SrSiN2 is known to have a band gap of 4.2 eV.

For Sr0.95La0.05TiO3, the band gap is 3.02 eV.

Strontium iron molybdenum oxide has a band gap of 0 eV. It is a metal.

SrCo2Al9 has no band gap: it is a metal.